AgAs2La has a band gap of 0 eV. It is a metal.

What is the band gap of Ag4Ge? It has none, as it is a metal.

With a band gap of about 0.87 eV, AgBiO3 is a semiconductor.

It takes 0.72 eV to lift an electron across the band gap of AgTlSe2.